Energy gap
- ScV0.5P0.5O4: 3.46 eV
- HoFe0.5Cr0.5O3: 1.94 eV
- PbSeO₃: 3.17 eV
- Gd₃Sc₂Ga₃O₁₂: 6.4 eV
- Pr₂O₃: 3.8 eV
- GdFeO₃: 2.21 eV
- NaLa(WO₄)₂: 4.07 eV
- ScCuCa0.05O2: 3.93 eV
- MnO₂ (β): 0.26 eV
- Y₃GaO₆: 5.49 eV